What is the band gap of scandium monocarbide (ScC)? It has none, as it is a metal.

Consider ScV0.1P0.9O4, which has a band gap of approximately 4.24 eV.

Sc6NiTe2 has a band gap of 0 eV. It is a metal.

Consider La2CuSbS5, which has a band gap of 2.06 eV.

Cobalt triantimonide exhibits a band gap of 0.23 eV.

Consider KSb5S8, which has a band gap of approximately 1.82 eV.

E_g(Sb2Os) = 0.2 eV.

LaRhSb is a metal, with no band gap.

PdSbTe is metallic, so its band gap is 0 eV.

Nb3Sb is a metal, with no band gap.